BiB2O4(OH) has a wider band gap (4.28 eV) than Bi4B2O9 (3.02 eV). The band gap of Dy2O2Bi is 0 eV, as it is metallic. It takes 0.25 eV to lift an electron across the band gap of SiBiTe3. It takes 0.1 eV to lift an electron across the band gap of U3Bi4Ni3. The band gap in KBiSe2 (alloy) amounts to about 0.84 eV. Bi2O3 (α) exhibits a band gap of 2.85 eV. Bismuth cobaltite has a band gap of around 1.7 eV. Y2O2Bi is a metal, with no band gap. The band gap of CoBi3 is 0 eV, as it is metallic.